Reported measurements

- F5MnRb2 (P4/mmm, on a powder): Néel temperature (measured) 26 K
- LuNiO3 (Pnma, from susceptibility and specific heat, on a powder): Néel temperature (measured) 125 K
- MnO3V (Pnma, of the Mn moments, by neutron diffraction, on a powder, for Mn): Néel temperature (measured) 46.3 K
- UPt2Si2 (P4/nmm): Néel temperature (measured) 34 K